Values from experiment

[experimental] C5H6MnN2O6 (P21/c, 293 K): unit cell = 9.8 Å³ per atom
[experimental] H8C5S2 (P21/c, 173 K): unit cell = 10.2 Å³ per atom
[experimental] TaCrGa (P63/mmc): unit cell = a = 4.96 Å
[experimental] Ti2PbC (P63/mmc, powder): unit cell = a = 3.2 Å, c = 13.78 Å
[experimental] SiNi3Mo2 (P63/mmc): unit cell = a = 4.75 Å, c = 7.58 Å
[experimental] GaP2C13O10 (C2/c, 293 K): unit cell = 16.0 Å³ per atom
[experimental] InP2H5O7 (P63mc, 293 K): unit cell = a = 5.47 Å, c = 13.1 Å, 11.3 Å³ per atom
[experimental] Tl2CuH12S2O14 (P21/c): unit cell = 11.1 Å³ per atom
[experimental] B4COF6 (P21/c, 292 K): unit cell = 14.5 Å³ per atom
[experimental] C22H12N2O2S (P-1, 173.1 K): unit cell = a = 7.17 Å, b = 10.61 Å, c = 10.68 Å
[experimental] C8H7IO2Ru (P-1, 298 K): unit cell = 13.4 Å³ per atom
[experimental] La2MgRhO6 (P21/c): unit cell = 12.4 Å³ per atom
[experimental] Sr3ZnIrO6 (R-3c, powder): unit cell = a = 9.63 Å, c = 11.2 Å
[experimental] C6H3Br2NO2 (P21/m, 100 K): unit cell = a = 3.97 Å, b = 14.16 Å, c = 6.8 Å
[experimental] ZnSiAs2 (I-42d): unit cell = a = 5.61 Å, c = 10.89 Å
[experimental] In10Pb6S21 (C2/m): unit cell = 22.6 Å³ per atom
[experimental] LaTmS3 (Pnma, 193 K): unit cell = a = 16.45 Å, b = 3.99 Å, c = 21.21 Å, 23.2 Å³ per atom
[experimental] CaZrN2 (Fm-3m, powder, cation-disordered rocksalt): unit cell = a = 4.75 Å
[experimental] Ag2ZrF2(SeO3)2 (Cmce, 295 K): unit cell = c = 6.27 Å
[experimental] Cr1.2Fe0.8O3 (R-3c): unit cell = a = 5 Å, c = 13.62 Å
[experimental] SnSSe (P-3m1): unit cell = c = 6.04 Å
[experimental] U3Ag6Mo5O27 (C2/c, 293 K): unit cell = 14.3 Å³ per atom
[experimental] CaMgC2O6 (R-3): unit cell = a = 4.81 Å, c = 16.02 Å, 10.7 Å³ per atom
[experimental] Sr3Sn3Au8 (Pnnm, 273 K): unit cell = a = 9.61 Å, b = 14.17 Å, c = 4.67 Å, 22.7 Å³ per atom
[experimental] Y6MgAl7Fe2Ge4 (P4/mbm, 296 K): unit cell = a = 13.68 Å, c = 4.15 Å, 19.4 Å³ per atom
[experimental] LaGa (Cmcm): unit cell = a = 4.49 Å
[experimental] MnH8C6S2O4 (P21212, 294 K): unit cell = a = 5.7 Å, b = 9.31 Å, c = 8.26 Å, 10.4 Å³ per atom
[experimental] K3BP2 (C2/c): unit cell = a = 9.36 Å, b = 8.89 Å, c = 9.01 Å
[experimental] EuAgP (P63/mmc): unit cell = a = 4.39 Å, c = 8.06 Å, 22.5 Å³ per atom
[experimental] Sc3CoC4 (Immm, high-temperature orthorhombic, 300 K): unit cell = a = 3.39 Å, b = 4.37 Å, c = 12 Å
[experimental] H2C3S2 (P-1, 100 K): unit cell = 14.5 Å³ per atom
[experimental] LaSb0.77Bi0.23Te (P4/nmm, 298 K): unit cell = a = 4.41 Å, c = 9.58 Å